The conduction band of Cd₂P₃I lies approximately 1.74 eV above its valence band.

BiOIO₃'s band gap is 3.2 eV.